Take the band gap of manganese silicon nitride to be approximately 3.5 eV.

Ce3I(SiS4)2 exhibits a band gap of approximately 2.92 eV.

Dipalladium silicide is a metallic conductor, and has no band gap.

Si4P4Ru is a semiconductor whose band gap is approximately 1.9 eV.

Al4SiC4 is known to have a band gap of around 2.5 eV.

Cd4SiS6 ($E_g$ = 2.75 eV) is a semiconductor.